Tc₂Zr
Forbidden gap: 0 eV

Zr₂Si
Forbidden gap: 0 eV

ZrNiSn
Forbidden gap: 0.46 eV

BaZrN₂
Forbidden gap: 1.97 eV

Zr₂Ru₃Si₄
Forbidden gap: 0 eV

Ba₃Zr₂S₇
Forbidden gap: 1.28 eV